Some typical values of the band gap are 0 eV for ZrZn2, 1.53 eV for Cd0.9716Zn0.0284Te, 3.7 eV for ZnLu2S4, 2.69 eV for ZnBi12O20, 2.65 eV for Zn0.51Ga0.49N0.49O0.51, 1.54 eV for Cd0.9482Zn0.0518Te, 3.6 eV for ZnTm2S4, 3.26 eV for Zn0.95Mg0.05O, 2.22 eV for Ba2ZnCu2(SeO)2 and 2.71 eV for Na2ZnSn2S6.